The band gap is 2.56 eV for Bi2Mo0.94W0.06O6 and 3.0 eV for LiBi4Nb3O14.